Bandgap
- Cu2Te: 1.04 eV
- Ba2ThCu2S5: 1.86 eV
- Cu2ZnGeS4 (orthorhombic): 2.1 eV
- Cu2CdSiS4: 2.45 eV
- Cu2FeSnS4: 1.5 eV
- Cu2Se: 1.2 eV